What is the energy gap of W3P? It has none, as it is a metal. P (black) is a narrow-gap material with an energy gap of around 0.3 eV. For OsZrP, the energy gap is zero. How wide is the energy gap in Ag1.5Cu1.5PS4? It's approximately 2.37 eV. YFe4P12 is a metallic conductor, and has no energy gap. $E_g$(potassium dihydrogen phosphate (KH2PO4)) = 7.0 eV.